Table 7. Forbidden gap of some solids
Material	Eg (eV)
Cu2CdGeS0.8Se3.2	1.45
zirconium triselenide (ZrSe₃)	1.1
In2FeS3.6Se0.4	1.33
In₂Se₃ (R3m)	1.35
CZGeSe	1.63
CsAgSe₄	1.63
GeS0.79Se0.21	1.49
NaHfCuSe₃	1.3
Ga₂Se₃ (sphalerite)	1.98
K₂Cu₂Sn₂Se₆	1.04